Nb2Ru3 is a metal, with no band gap.

Zr2Ru3Si4 has no band gap: it is a metal.

It takes 0.42 eV to lift an electron across the band gap of RuGa2.

YRu4P12 is a metal, with no band gap.

For Nb0.6Ru0.4, the band gap is zero.

RuS1.95 is a semiconductor with a band gap of 1.36 eV.